The band gap is 4.0 eV for BaMg3SiN4, 2.71 eV for Na2ZnSn2S6, 0.49 eV for NaCu5S3, 3.41 eV for NaLiZnS2, 5.06 eV for Na2H3C3N3O4 and 2.29 eV for Na2Ga2SnS6.